Laboratory data

composition & method & unit cell \\
\hline
Na5ReO6 (C2/m) & experiment & a = 5.69 Å, c = 5.61 Å \\
LaFeAsO (P4/nmm, powder, tetragonal ZrCuSiAs type) & experiment & a = 4.04 Å, c = 8.75 Å \\
Pb1.02Se (Fm-3m) & experiment & a = 6.12 Å \\
NaHSeO4 (P21/c) & experiment & a = 5.29 Å, b = 7.87 Å \\
Zn0.99Co0.01O (P63mc, doped, wurtzite) & experiment & a = 3.25 Å, c = 5.21 Å \\
HoAlB14 (Imma) & experiment & a = 5.82 Å, b = 10.4 Å, c = 8.18 Å, 7.7 Å³ per atom \\
K2NaBP2 (C2/m) & experiment & a = 12.56 Å, b = 5 Å, c = 12.09 Å \\
MgCrO4 (Cmcm) & experiment & a = 5.5 Å, b = 8.37 Å, c = 6.15 Å, 11.8 Å³ per atom \\
SmGa4Co (Cmcm, 293 K) & experiment & a = 4.12 Å, b = 15.61 Å, c = 6.46 Å, 17.3 Å³ per atom \\
NbAgSe2O7 (Cmcm, 295 K) & experiment & a = 10.81 Å \\
C6H4ClN (P21/c, 100 K) & experiment & 11.3 Å³ per atom \\
MnHg(SCN)4 (I-4) & experiment & c = 4.27 Å \\
Mn0.1Fe0.9NiGe (P63/mmc, 300 K) & experiment & a = 4.04 Å, c = 5.11 Å \\
TmInCo4 (F-43m, powder, 300 K) & experiment & a = 7.06 Å \\
MnP3H13C3NO6 (R-3, 300 K) & experiment & a = 9.89 Å, c = 41.17 Å, 10.8 Å³ per atom \\
LuB2Os3 (P6/mmm, polycrystal) & experiment & a = 5.46 Å, c = 3.07 Å \\
NdCo2P2 (I4/mmm, powder, 295 K) & experiment & a = 3.89 Å, c = 9.69 Å \\
K8Na3Tl13 (R-3m) & experiment & a = 11.09 Å, c = 23.15 Å \\
H6C5S4N6 (P-1, 298 K) & experiment & 12.4 Å³ per atom \\
NaLuS2 (R-3m, 300 K) & experiment & a = 3.89 Å, c = 19.85 Å, 21.7 Å³ per atom \\
ErMn2Ge2 (I4/mmm, polycrystal, 300 K) & experiment & a = 3.96 Å, c = 10.84 Å \\
ZnC4O4N18H12 (P21/c, 293 K) & experiment & 9.6 Å³ per atom \\
CrB (Cmcm) & experiment & a = 2.96 Å, b = 7.81 Å, c = 2.94 Å, 8.5 Å³ per atom \\
SiO2 (P3121) & experiment & a = 4.91 Å, c = 5.41 Å, 12.6 Å³ per atom \\
EuH2 (Pnma, powder) & experiment & a = 6.26 Å, b = 3.81 Å, c = 7.22 Å \\
AsRh (Pnma) & experiment & a = 5.62 Å, b = 3.58 Å, c = 6 Å, 15.1 Å³ per atom \\
NH15CoC2O11S (P-1, 293 K) & experiment & 8.6 Å³ per atom \\
C7H7NO2 (Pc, 295 K) & experiment & 8.9 Å³ per atom \\
Sb2Te2.01Se0.99 (R-3m) & experiment & a = 4.19 Å, c = 29.94 Å \\
AlBO3 (R-3c) & experiment & a = 4.46 Å, c = 13.74 Å, 7.9 Å³ per atom \\
K5TlCSe3O3 (P-1, 100 K) & experiment & 23.5 Å³ per atom \\
NbSi2 (P6222) & experiment & a = 4.8 Å, c = 6.59 Å, 14.6 Å³ per atom \\